The forbidden gap of Ta2C is 0 eV, as it is metallic.

SnTaS2 has no forbidden gap: it is a metal.

Hg2Ta2O7 has a forbidden gap of approximately 1.8 eV.

Take the forbidden gap of KTa0.5Nb0.5O3 to be approximately 3.6 eV.

RbLaTa2O7 is a wide-gap material whose forbidden gap is around 3.88 eV.

TaSi2 is a metal, with no forbidden gap.

The accepted value for the forbidden gap of Mn4Ta2O9 is 3.5 eV.

Ta3Pd3Te14 is metallic, so its forbidden gap is 0 eV.

The conduction band of Ba2ScTaO6 lies 4.66 eV above its valence band.

The valence and conduction bands of LiTaO3 are separated by around 4.7 eV.